The accepted value for the gap of CaSiN2 (orthorhombic) is 4.16 eV.

SiO2 is known to have a gap of 9.0 eV.

What is the gap of LaRuSi3? It has none, as it is a metal.

For Cu1.96Zn0.99Ge0.28Si0.74Se4, the gap is 1.86 eV.